The band-gap energy is 2.29 eV for Na2Ga2SnS6 and 1.2 eV for NaScTe2.